Magnesium thioaluminate (MgAl2S4) is characterized by a bandgap of about 4.14 eV.

The accepted value for the bandgap of aluminium orthophosphate (AlPO4) is 8.1 eV.

The bandgap of trititanium aluminide (Ti3Al) is 0 eV, as it is metallic.

AuAl is a metal (Eg = 0 eV).